| Crystal | Eg (eV) |
|---|---|
| dilanthanum tritelluride | 1.4 |
| Cd0.9766Zn0.0234Te | 1.51 |
| samarium(III) telluride (Sm2Te3) | 0.7 |
| Ag3AuTe2 | 0.58 |